The conduction band of CsSnBr0.99Cl2.01 lies 2.42 eV above its valence band.

CuSe2Cl is known to have a band gap of approximately 1.45 eV.

For Hg3Se2Cl2, the band gap is about 3.2 eV.

Corrosive sublimate (HgCl2) is characterized by a band gap of around 4.4 eV.

Thallous chloride (TlCl) exhibits a band gap of approximately 3.2 eV.

What is the band gap of Cs2SnCl5.11Br0.89? It is 4.42 eV.